Laboratory data

compound & method & value [K] \\
\hline
VO2 (P42/mnm, film, 1.5 nm, (001) face): Temperature of the broad metal-insulator transition (rutile above, V-V dimerised insulator below) of a 1.5 nm thick VO2(001) film strained to TiO2(001), against 293 K at 7-10 nm; thinner films show no transition in resistivity & experiment & 303 \\
Zr(MnGe)6 (P6/mmm, powder): Néel temperature, from paramagnet to collinear antiferromagnet on cooling: Mn moments parallel within each (001) kagome plane and pointing along c, planes stacked + - - + along c, k = (0, 0, 1/2) & experiment & 640 \\
CoS2 (Pa-3): Ferromagnetic Curie temperature of Co(S0.9Se0.1)2, with 10% of the S in CoS2 replaced by Se (first-order transition), lowered from 122 K in pure CoS2 & experiment & 27 \\
MnPt3 (Pm-3m, film, 73.4 nm, (001) face): Ferromagnetic Curie temperature of a 73 nm (nominally 70 nm) epitaxial (001) MnPt3 film on MgO with a Pt cap. It is the thickest of a series in which the Curie temperature rises with thickness, from 309 K at nominally 20 nm to 344 K here; strain and chemical order also vary with thickness & experiment & 344 \\
VO2 (P42/mnm, powder): Metal-insulator transition temperature (rutile to the distorted insulating phase) of VO2 with 6% of V replaced by Ru; about 340 K without Ru & experiment & 270 \\
NbB2 (P6/mmm, polycrystal): Superconducting transition temperature (onset) of NbB2 with a nominal 10% of the Nb replaced by Ni, against below 1.3 K in undoped NbB2 and a maximum of 6.0 K at 9% Ni & experiment & 5.3 \\
LuCrO3 (Pnma, powder): Rise of the Néel temperature (canted antiferromagnetic order of Cr3+) of LuCrO3, from 112.6 K at ambient pressure to 116.0 K at the highest hydrostatic pressure applied, which the source gives as 1.1 GPa in one place and 1.4 to 1.45 GPa in others; positive means pressure raises the ordering temperature & experiment & 3.4 \\
Cr (Im-3m, film, 200 nm): Néel temperature (spin-density-wave antiferromagnetic order) of a 200 nm epitaxial Cr film with 6.4 at.% Co on MgO(100) & experiment & 268 \\
Sr2CaWO6 (P21/c, powder): Temperature at which monoclinic P21/n (P21/c) Sr2CaWO6 turns, on heating, into tetragonal I4/m in a discontinuous transition; the first of two steps towards cubic Fm-3m & experiment & 1130 \\
Mn(NbS2)4 (P63/mmc): Magnetic ordering temperature under 22.2 GPa of quasi-hydrostatic compression, not uniaxial; down from about 135 K at 13.5 GPa (ferromagnetic, 104 K, at ambient pressure). Kind of order undetermined, with ferromagnetism suppressed above 10 GPa according to the Hall effect; Raman spectra show no structural transition to beyond 20 GPa & experiment & 40 \\
LaCrO3 (Pnma, powder): Néel temperature of orthorhombic LaCrO3 at ambient pressure, below which the Cr spins take G-type antiferromagnetic order (each antiparallel to its six neighbours) & experiment & 298 \\
MnSi (P213): Helimagnetic ordering temperature under a hydrostatic pressure of 0.23 GPa (about 30 K at ambient pressure) & experiment & 26.42 \\
YVO3 (Pnma): Temperature below which the V spins of YVO3 switch, on cooling, from mainly C-type to the G-type antiferromagnetic ground state (all nearest neighbours antiparallel), in a first-order transition that also changes the orbital order & experiment & 77 \\
MnO2 (I4/m, nanostructure, (110) face): Temperature (approximate) below which alpha-MnO2 nanowires 30 nm wide with (110) side faces pass from paramagnetic to a spin-glass-like state, from the zero-field-cooled susceptibility peak in 100 Oe. These are wires, not films; bulk alpha-MnO2 is reported to be antiferromagnetic below about 24.5 K & experiment & 13 \\
Na (Im-3m): Approximate temperature below which bcc Na partly transforms martensitically to a hexagonal close-packed structure on cooling at ambient pressure & experiment & 36 \\
YNi4B (P6/mmm): Ferromagnetic Curie temperature of YCo4B, the end member with all the Ni of YNi4B replaced by Co (YNi4B itself is paramagnetic) & experiment & 380 \\